Gadolinium monotelluride (GdTe) is a metal (Eg = 0 eV).

Going from GdBi2ClO4 to gadolinium titanate, the bandgap rises from 2.34 eV to 3.5 eV.

The bandgap of GdMo6Se8 is 0 eV, as it is metallic.

Another example is Gd2CCl2, with a bandgap of 0.39 eV.

Gadolinium orthoniobate (GdNbO4) is a wide-gap material with a bandgap of approximately 4.93 eV.